Table 3. Band gap of some solids
Material	Eg (eV)
K2Ti4O9	3.54
Ti3Sb	0